| Compound | Bandgap (eV) |
|---|---|
| BiOBr | 2.75 |
| Ca₁₂Al₁₄O₃₃ | 7.0 |
| Y₃Si₅N₉O | 4.0 |
| ZnTiO₃ | 3.1 |